formula	refractive index (experimental)
Mg0.28Zn0.72O (P63mc, in the basal plane)	1.805
Al0.279Ga0.721N (P63mc, at 750 nm, in the basal plane)	2.252
BaSiO3 (P212121, at 589 nm, greatest principal value)	1.678
SiO2 (P42/mnm, at 589 nm, along c)	1.845
BaSi2O5 (Pnma, at 656 nm, greatest principal value)	1.618
S (Fddd, powder, at 589 nm, least principal value)	1.957
InP (F-43m, at 980 nm, zincblende)	3.36
PbWO4 (P21/c, at 589 nm, greatest principal value)	2.3
Mn2SiO4 (Pnma, at 656 nm, least principal value)	1.7681
KTa0.67Nb0.33O3 (Pm-3m, at 633 nm)	2.2678
ZnGeP2 (I-42d, at 800 nm, along c)	3.3915
BaTiSe3 (P31c, along c)	4.1
AlH2PbO2F3 (P-1, at 589 nm, middle principal value)	1.682
Rb2Mn2S3O12 (P213, powder, at 589 nm)	1.59
Cs2CuCl4 (Pnma, at 589 nm, least principal value)	1.625
Sr2SiO4 (P21/c, at 589 nm, middle principal value)	1.732
FeH4(ClO)2 (C2/m, at 589 nm, middle principal value)	1.633
BaCr0.93S0.07O4 (Pnma, at 589 nm, middle principal value)	1.96
GaP (F-43m, at 10000 nm)	2.964
PbCl2 (Pnma, at 589.3 nm, least principal value)	2.2
CsI (Pm-3m, at 2000 nm, 297 K)	1.7462
PbTiO3 (P4mm, film, at 800 nm)	2.61
K3CrO8 (I-42m, powder, at 589 nm, in the basal plane)	1.774
N2H8BeF4 (Pnma, powder, at 589 nm, least principal value)	1.397
AlPO4 (P3221, at 589 nm, in the basal plane)	1.5235
Mg0.9952Cr0.0048MoO4 (C2/m, at 919 nm, least principal value)	1.746
BHO2 (P21/c, at 589 nm, middle principal value)	1.57